Laboratory data

| compound | value [A], experimental |
|---|---|
| K2SnCl6 (Fm-3m, powder, P21/n setting): Lattice constant c of monoclinic K2SnCl6 in the P21/n setting of P21/c (corresponds to cubic a) | 9.99 |